What is the gap of MoH2Te2O8? It is around 3.39 eV. For Ce2Te3, E_g = 1.2 eV.